compound, source, saturation moment per atom [μB]
"Ca2FeMoO6 (P21/c, ceramic, monoclinic double perovskite)", experimental, 0.37
"Mn1.9Fe1.1Sn (P63/mmc, 5 K)", experimental, 1.053
"Fe2CrAl (Fm-3m, 2 K)", experimental, 0.3952
"CeRh3B2 (P6/mmm, hexagonal)", experimental, 0.06667
"LaCrSb3 (Pbcm, orthorhombic Pbcm, 2 K)", experimental, 0.32
"Mn2VAl (Fm-3m, 4.2 K)", experimental, 0.475
"Sc0.6Nb0.4Fe2 (P63/mmc, 4 K)", experimental, 0.39
"Mn1.6Fe1.4Sn (P63/mmc, 5 K)", experimental, 1.192
"ErTiFe11H (I4/mmm, 5 K)", experimental, 0.7571
"Mn2AlCo (F-43m, polycrystal, 2 K)", experimental, 0.4825
Co2MnSn (Fm-3m), experimental, 1.27
"CrTa3S6 (P6322, 2 K)", experimental, 0.273
"NdMnSi2 (Cmcm, powder, 4.2 K)", experimental, 1.025
Co0.75Mn0.25 (Fm-3m), experimental, 0.5
"Ba2CdReO6 (I4/m, polycrystal, 2 K)", experimental, 0.021
MnSb (P63/mmc), experimental, 1.75
Fe3N (P6322), experimental, 1.5
YFe6Ga6 (I4/mmm), experimental, 0.6615
BaFe0.95Co0.05O3 (Pm-3m), experimental, 0.728
Co2MnSi (Fm-3m), experimental, 1.225
"ErAgSb2 (P4/nmm, along c, 2 K)", experimental, 1.95
Mn2FeReO6 (P21/c), experimental, 0.5
"TmBeSi0.5O3.5 (P-421m, 2 K)", experimental, 0.5767
"Gd2Fe17 (P63/mmc, hexagonal Th2Ni17-type, 4.2 K)", experimental, 1.116